| Crystal | Band gap (eV) |
|---|---|
| NaHfCuSe3 | 1.3 |
| HfGeTe4 | 0.6 |
| HfRuP | 0 |
| HfRe2 | 0 |
| HfNb | 0 |
| HfIrSi | 0 |